LiNb0.94Ta0.06O3 is a wide-gap material with a band gap of around 3.87 eV.

Nb2O5 and Dy2O3 have band gaps of 3.4 and 5.0 eV, respectively.

It takes 5.47 eV to lift an electron across the band gap of Li2MgGeO4.

How wide is the band gap in FeAgO2? It's 1.82 eV.

The band gap of CeORuP is 0 eV, as it is metallic.

Consider Ga1.2In0.8O3, which has a band gap of 3.82 eV.

Another example is ScV0.3P0.7O4, with a band gap of 3.94 eV.

ThSO is a semiconductor. Its band gap is 2.22 eV.

For CdO, Eg = 0.84 eV.